Copper monochloride (CuCl) is known to have a bandgap of 3.4 eV. CCdTS (Cu2CdSnS4) possesses a bandgap of 1.38 eV. CuGa0.95In0.05Se2 is known to have a bandgap of approximately 1.65 eV. LaNi2Cu3 is a metallic conductor, and has no bandgap. The valence and conduction bands of copper(I) chromite (CuCrO2) are separated by 3.2 eV. Consider Rb2Gd4Cu4S9, which has a bandgap of 1.94 eV.